LaVO4's bandgap is about 3.5 eV. Ca3WO6's bandgap is 3.6 eV. The accepted value for the bandgap of La2CoIrO6 is 0.26 eV. Bi2ZnOB2O6's bandgap is 3.03 eV.